Another example is CuGaSe2, with a band gap of 1.68 eV. E_g(Tl4GeSe4) = 1.6 eV. How wide is the band gap in MnSe? It's 2.5 eV. Na0.35K0.65AsSe2 has a 2.01 eV band gap. The band gap is 1.28 eV in Ge2SeS, against 0.12 eV in GaNb4Se8. It takes 2.13 eV to lift an electron across the band gap of Sc2Se3. The accepted value for the band gap of BaFe2Se3 is approximately 0.25 eV. Pb0.975Na0.025Se0.5S0.25Te0.25 (E_g = 0.28 eV) is a narrow-gap material. SrZnSnSe4 is characterized by a band gap of 2.14 eV.